For CsPbBrCl2, $E_g$ = 2.88 eV. RbSn2Br5 possesses a band gap of 3.08 eV. Re6S8Br2's band gap is around 1.7 eV. Cs2PdBr6 has a 1.6 eV band gap. The band gap of Cs2SnI3Br3 (1.43 eV) is narrower than that of Cs3Bi0.4Sb1.6Br9 (2.47 eV).